Reported measurements

composition, source, unit cell
Ir0.80Re0.20 (Fm-3m), measured, a = 3.85 Å
Fe2TiS4 (C2/m), measured, c = 5.97 Å